Laboratory data

Experiments find that CuH10SO9 (P-1, 295 K) has a unit cell of 8.5 Å³ per atom.
Experiments find that YbPo (Fm-3m) has a unit cell of a = 6.54 Å, 35.0 Å³ per atom.
Experiment gives Y1.2La0.8Ni7 (P63/mmc) a unit cell of a = 5.01 Å, c = 24.32 Å.
Experiments find that LaCo2Si2 (I4/mmm) has a unit cell of a = 4.02 Å, c = 10.08 Å, 16.3 Å³ per atom.
Experiment gives Ba0.94Ca0.06TiO3 (P4mm, 295 K) a unit cell of a = 3.99 Å, c = 4.03 Å.
Experiment gives SrPdSn3 (I4mm, powder) a unit cell of a = 4.79 Å.
Experiment gives LaH2 (Fm-3m, powder) a unit cell of a = 5.67 Å.
Experiments find that NaIO3 (Pnma, 293 K) has a unit cell of b = 8.13 Å.
Experiment gives Ni0.7Mn0.3Al (Pm-3m) a unit cell of a = 2.91 Å.
Experiments find that Ca2PClO4 (Pbcm) has a unit cell of a = 6.18 Å, b = 6.98 Å, c = 10.82 Å, 14.6 Å³ per atom.
Experiments find that RbFe2S3 (Cmcm) has a unit cell of a = 9.22 Å, b = 11.24 Å, c = 5.45 Å, 23.5 Å³ per atom.
Experiments find that CsBe2BO3F2 (C2) has a unit cell of 13.5 Å³ per atom.
Experiment gives Ga2CoNi (Pm-3m) a unit cell of a = 2.87 Å.
Experiment gives ZrSiO4 (I41/amd, powder) a unit cell of a = 6.6 Å, c = 5.98 Å.
Experiment gives K6H6S6N2O23 (C2/c) a unit cell of 14.1 Å³ per atom.
Experiment gives Hf3Si3Ni2 (Cmcm) a unit cell of a = 3.83 Å, b = 9.86 Å, c = 13 Å, 15.4 Å³ per atom.
Experiments find that SrAs3 (C2/m) has a unit cell of a = 9.61 Å, b = 7.67 Å, c = 5.87 Å.
Experiments find that BaFe2As1.42P0.58 (I4/mmm) has a unit cell of a = 3.92 Å.
Experiments find that Rb3Tm2Cu4Br13 (Pn-3) has a unit cell of a = 11.01 Å, 30.4 Å³ per atom.
Experiments find that Na2P2H2O7 (Fddd) has a unit cell of a = 6.86 Å, b = 12.35 Å, c = 27.52 Å, 11.2 Å³ per atom.
Experiments find that K2PuCl6 (C2/m) has a unit cell of 31.1 Å³ per atom.
Experiment gives Lu0.99Nd0.01AlO3 (Pnma) a unit cell of b = 7.29 Å.
Experiment gives Cu3P (P63cm) a unit cell of a = 6.96 Å, c = 7.14 Å, 12.5 Å³ per atom.
Experiments find that Au0.25Pd0.75Sb2 (Pa-3) has a unit cell of a = 6.49 Å.